Values from experiment

composition & method & unit cell \\
\hline
Ca2CdAs2 (Cm, 296 K) & experiment & 25.0 Å³ per atom \\
Ce(SiPd)2 (I4/mmm, powder, 293 K) & experiment & a = 4.24 Å, c = 9.89 Å \\
InI (Cmcm) & experiment & a = 4.75 Å, b = 12.76 Å, c = 4.91 Å, 37.2 Å³ per atom \\
Sr5Zr3F22 (P21212) & experiment & a = 7.66 Å, b = 10.31 Å, c = 10.26 Å, 13.5 Å³ per atom \\
HfNCl (R-3m) & experiment & a = 3.58 Å, c = 27.71 Å \\
MgB1.75C0.25 (P6/mmm) & experiment & a = 3.04 Å, c = 3.52 Å \\
Na3AlF6 (P21/c) & experiment & 11.7 Å³ per atom \\
SrMoO4 (I41/a, 298 K) & experiment & a = 5.4 Å, c = 12.04 Å, 14.6 Å³ per atom \\